Band gap
- lanthanum orthovanadate (LaVO₄): 3.5 eV
- Mn(SbO₂)₂: 2.65 eV
- BaIn₂O₄: 2.8 eV
- La₄Ge₃S₆O₆: 3.67 eV
- Sr₅Nb₄O₁₅: 4.04 eV
- V₂PbO₆: 2.6 eV
- LiNb0.75Ta0.25O3: 4.1 eV
- caesium oxide (Cs₂O): 2.0 eV
- lanthanum chromium oxide (LaCrO₃): 3.21 eV
- Lu0.5Ho0.5VO4: 3.68 eV